| Material | Gap (eV) |
|---|---|
| Ca2Sb2O2S3 | 2.36 |
| lanthanum aluminum oxide | 5.6 |
| sodium hexatitanate | 3.5 |
| gallium iodate (Ga(IO3)3) | 3.94 |
| KY(WO4)2 | 4.3 |
| vanadium(IV) oxide (VO2) | 0.65 |